## KTaO3 (Pm-3m): Vogel-Fulcher (not Arrhenius) activation energy of the Li-induced dipolar relaxation, from the frequency shift of the permittivity maximum, in KTaO3 with 3% of K replaced by Li
Experimental results
value: 0.045 eV

## GaP (F-43m, nanostructure, 10 K): Fundamental (pseudo-direct) band gap at 10 K of GaP grown in the wurtzite structure instead of indirect-gap zinc blende (the gap itself, not a shift; +/- 0.02)
Experimental results
value: 2.19 eV

## SiC (F-43m, 3-layer polytype): Approximate height of the deep boron acceptor level above the valence-band maximum of cubic 3C-SiC (positive is into the gap), estimated from a boron-to-conduction-band absorption band near 1.7 eV that undoped material lacks; boron concentration not stated
Experimental results
value: 0.7 eV

## Ga2O3 (C2/m, film): Band gap of corundum (R-3c, alpha) Ga2O3 from its absorption edge, +/-0.09 eV; wider than the 4.99 eV found the same way for monoclinic (C2/m, beta) Ga2O3. The value is the alpha gap itself, not the difference
Experimental results
value: 5.32 eV

## GaN (P63mc, 4 K): Photon energy of the higher of two Pt-related photoluminescence lines (Pt1) inside the band gap of Pt-doped wurtzite GaN at 4 K (an in-gap emission, not the band gap; assigned to one Pt atom by radiotracer decay)
Experimental results
value: 1.461 eV

## Si3N4 (I-43d, powder, 8 K): Fundamental band gap of Si3N4 in the spinel structure (gamma phase, Fd-3m); the value of the end phase itself, not a difference from I-43d
Experimental results
value: 5.05 eV